[lab-measured] K3NaSe2O8 (P-3m1): unit cell = a = 5.91 Å, c = 7.55 Å, 16.3 Å³ per atom
[lab-measured] Ti3O (P-31c): unit cell = a = 5.15 Å, c = 9.56 Å, 13.7 Å³ per atom
[lab-measured] K2CaC2O6 (R-3m): unit cell = a = 5.39 Å, c = 18.16 Å, 13.8 Å³ per atom
[lab-measured] C18H12CuS12 (P-1, 293 K): unit cell = 12.9 Å³ per atom
[lab-measured] Sm2Zr2O7 (Fd-3m, polycrystal, 295 K): unit cell = a = 10.6 Å
[lab-measured] Yb2CdSb2 (Cmc21, 120 K): unit cell = a = 4.62 Å, b = 17.42 Å, c = 7.18 Å, 28.9 Å³ per atom
[lab-measured] C10H8ClNO (P-1, 100 K): unit cell = 9.9 Å³ per atom
[lab-measured] CaTi2H2O6 (P21/c): unit cell = 10.7 Å³ per atom
[lab-measured] SmFe4As12 (Im-3): unit cell = a = 8.3 Å
[lab-measured] La2CoRuO6 (P21/c, powder): unit cell = a = 5.57 Å, b = 5.63 Å
[lab-measured] Pr2Rh3Ga (R-3m, polycrystal): unit cell = a = 5.65 Å
[lab-measured] Fe3P2H2O10 (P21/c, 110 K): unit cell = 10.5 Å³ per atom
[lab-measured] CH(NH2)2Pb0.25Sn0.75I3 (Pm-3m, cubic perovskite (alpha), 298 K): unit cell = a = 6.32 Å
[lab-measured] Li3InP2 (I41/acd, powder, tetragonal, supertetrahedral network, 300 K): unit cell = a = 12.03 Å, c = 23.96 Å
[lab-measured] NaVF6 (R-3, powder): unit cell = a = 5.33 Å, c = 14.14 Å
[lab-measured] TaNi2Te2 (Pnma): unit cell = a = 6.49 Å, b = 3.57 Å, c = 17.01 Å, 19.7 Å³ per atom